Cu7GeSe5I
Band gap: 1.37 eV

Dy4O4Se3
Band gap: 1.32 eV

Dy2O3
Band gap: 5.0 eV

CsDyZnS3
Band gap: 3.84 eV

CsZnDyTe3
Band gap: 2.12 eV

DyCrO3
Band gap: 3.28 eV

Dy(FeGe)2
Band gap: 0 eV

DyOBr
Band gap: 5.41 eV

Bi0.6Dy0.4VO4
Band gap: 2.62 eV

DyMo6Se8
Band gap: 0 eV